For BaRu4Sb12, the band gap is zero. Take the band gap of BaCeCuS3 to be approximately 1.8 eV.